| Crystal | Band gap (eV) |
|---|---|
| silver gallium ditelluride (AgGaTe2) | 1.32 |
| Cd0.2995Hg0.7005Te | 0.23 |
| nickel ditelluride | 0 |
| Te2Pd | 0 |